Energy gap
- CeIr2B2: 0 eV
- CuIr2S4: 0.15 eV
- Y3Ir: 0 eV
- IrCr3: 0 eV